Table 1. Forbidden gap of some solids
Material	E_g (eV)
Cs2Sb2Sn3S10	2.34
Pb5Sb4S11	1.32
TlSbP2S6	2.34
TaSb2	0
PtSb2	0.1
Ga0.6In0.4Sb	0.4
TmSbPd	0.09
Sn3Sb2	0
FeSb2Te	0.27
Cs(SbS2)2	2.05